The band gap in K2ZnS2 amounts to 3.9 eV.

What is the band gap of Zn0.33Cd0.67Se? It is around 1.99 eV.

With a band gap of 5.8 eV, Zn4B6O13 is an insulator.

Zinc tin diarsenide is a semiconductor whose band gap is about 0.7 eV.